Lu0.5Yb0.5VO4 exhibits a forbidden gap of 3.66 eV.

V2O5 has a forbidden gap of 2.24 eV.

Ca2V2O7 is characterized by a forbidden gap of 2.67 eV.

GeV4S8 (F-43m) is a narrow-gap material whose forbidden gap is 0.3 eV.